Measured properties

composition	electron mass (experimental) [m_e]
Bi2Te3 (R-3m, film, rhombohedral tetradymite, in the basal plane, 2 K)	0.07
InN (P63mc, film, wurtzite)	0.04
BiI (C2/m, 2.6e+18 carriers per cm³, in the basal plane)	0.15
Bi2Se3 (R-3m, along c, 60 K)	0.24
YbB6 (Pm-3m, transverse, 30 K)	0.1
Mg2Ge (Fm-3m)	0.18
GaP (F-43m, transverse)	0.21
GaN (P63mc, doped, along c, 300 K)	0.228